Sr0.97La0.03TiO3
Band gap: 3.12 eV

LaGaS2O
Band gap: 3.0 eV

lanthanum manganese oxide (LaMnO3)
Band gap: 1.1 eV

lanthanum sesquitelluride (La2Te3)
Band gap: 1.4 eV

La2TiZnO6
Band gap: 3.9 eV

LaPt3Si
Band gap: 0 eV

lanthanum monotelluride
Band gap: 0 eV

LaS1.86Se0.14
Band gap: 2.5 eV

LaRu2
Band gap: 0 eV

LaN5Si3
Band gap: 4.5 eV